How wide is the band gap in C₁₆H₂₄Br₂Cl₂CuN₂? It's about 2.09 eV.

The conduction band of Cs2SnCl2.35Br3.65 lies 3.4 eV above its valence band.